Nb₃Au has no energy gap: it is a metal.

With an energy gap of 0.88 eV, NbO₂ is a semiconductor.

Nb₅Sb₄ has an energy gap of 0 eV. It is a metal.

Nb₃Te₄ is metallic, so its energy gap is 0 eV.

Nb₃Br₈ is a narrow-gap material. Its energy gap is 0.37 eV.

The accepted value for the energy gap of SrNb₂O₆ is approximately 4.18 eV.